Task: give the experimental result for CeFe2Al10 (Cmcm, down to 0.045 K, by muon spin relaxation, on a polycrystal).
Answer: magnetic order none

Task: give the experimental result for Fe3GaTe2 (P63/mmc, hexagonal van der Waals layered, Fe3GeTe2 type).
Answer: magnetic order ferromagnetic

Task: give the experimental result for Ba2MnMoO6 (Fm-3m, of the Mn moments, in a non-collinear pattern, at 1.5 K, by neutron diffraction, on a powder, for Mn).
Answer: magnetic order antiferromagnetic

Task: give the experimental result for NiNpSn (Pnma, of the Np moments, at low temperature, for Np).
Answer: magnetic order antiferromagnetic

Task: give the experimental result for KMnF4 (P21/c, down to 1.5 K, by neutron diffraction, on a powder).
Answer: magnetic order antiferromagnetic

Q: What magnetic order has been measured for EuIn4Ni (Cmcm, of the Eu moments, at low temperature, for Eu)?
A: antiferromagnetic.

Task: give the experimental result for RbFe(MoO4)2 (P-3, in a chiral 120° pattern, at low temperature).
Answer: magnetic order antiferromagnetic

Task: give the experimental result for LiFeP2O7 (P21, slightly canted, at 5 K, by magnetisation measurements, on a single crystal).
Answer: magnetic order antiferromagnetic

Task: give the experimental result for Fe8N (I4/mmm).
Answer: magnetic order ferromagnetic

Task: give the experimental result for BaNi2As2 (C2/m, down to 0.07 K, by zero-field muon spin relaxation, on single crystals).
Answer: magnetic order none

Q: What magnetic order has been measured for Ho2Pd2Pb (P4/mbm, down to 2 K, by magnetic susceptibility, on a polycrystal)?
A: antiferromagnetic.

Q: What magnetic order has been measured for BaRuO3 (P63/mmc)?
A: none.

Task: give the experimental result for UPb3 (Pm-3m, at low temperature).
Answer: magnetic order antiferromagnetic

Q: What magnetic order has been measured for Sr2DyRuO6 (P21/c, powder, monoclinic B-site ordered double perovskite)?
A: antiferromagnetic.

Q: What magnetic order has been measured for Ce(NiGe)2 (I4/mmm)?
A: none.

Q: What magnetic order has been measured for RbFeS2 (C2/c, at low temperature)?
A: antiferromagnetic.